{"formula": "Sb2O3 (Pccn, along a)", "source": "measured", "refractive index": 2.18}
{"formula": "CaMg(CO3)2 (R-3, at 589 nm, along c)", "source": "measured", "refractive index": 1.5012}
{"formula": "ScF3 (Pm-3m, at 589 nm)", "source": "measured", "refractive index": 1.4}
{"formula": "Ga2O3 (Pna21, film, 185 nm, at 633 nm)", "source": "measured", "refractive index": 1.94}
{"formula": "TiPbO3 (P4mm, film, at 633 nm)", "source": "measured", "refractive index": 2.675}
{"formula": "BaCl2O7H2 (C2/c, powder, at 589 nm, middle principal value)", "source": "measured", "refractive index": 1.58}
{"formula": "InBO3 (R-3c, at 643.8 nm, along c)", "source": "measured", "refractive index": 1.7717}
{"formula": "K0.94Na0.06FeS2O8 (C2/m, at 589 nm, middle principal value)", "source": "measured", "refractive index": 1.684}